The gap in C8H6Cl2N2 amounts to 3.8 eV. What is the gap of Mn3As2H26S8N10? It is about 2.46 eV.